The bandgap is 1.6 eV for ZnSnP14, 1.66 eV for ZnSnP2 (chalcopyrite), 3.47 eV for Na6ZnS4, 1.28 eV for ZnCr2Se4, 2.34 eV for Zn0.9Mn0.1Ga2Se4, 5.33 eV for Zn2BHO4, 2.2 eV for Cu2ZnSiSe4, 2.89 eV for Zn0.07Ga0.93N0.93O0.07, 2.65 eV for Zn0.51Ga0.49N0.49O0.51 and 2.36 eV for Na2ZnGe2Se6.